It takes 2.18 eV to lift an electron across the band gap of Li₃GaP₂.

The band gap in GaSe0.32Te0.68 amounts to approximately 1.77 eV.

GaZr₂ is metallic, so its band gap is 0 eV.

For BaCu₃GaS₄, E_g = 2.2 eV.

Ga2Se0.3Te2.7 is known to have a band gap of 1.15 eV.

Take the band gap of Ga0.75In0.25Sb to be 0.5 eV.

For GaNb₄Se₈, the band gap is 0.12 eV.

The band gap of BaGa₄Se₇ (2.64 eV) is narrower than that of Ga1.2In0.8O3 (3.82 eV).

Take the band gap of Zn0.51Mn0.49Ga2Se4 to be 2.38 eV.